Measured properties

According to lab measurements, Li5AlSe4 (P21/m, powder, monoclinic Li5GaS4-type, diffuse reflectance spectroscopy) has a band gap of 3.65 eV.
In the laboratory, NdScO3 (Pnma, film, ellipsometry) shows a band gap of 5.52 eV.
According to lab measurements, MoS1.9Te0.1 (P63/mmc, film, spectroscopic ellipsometry) has a band gap of 1.3 eV.
In the laboratory, GaCuS2 (I-42d, with an exciton binding energy of 29 meV added, extrapolated to 0 K, by photoluminescence, on a single crystal) shows a band gap of 2.53 eV.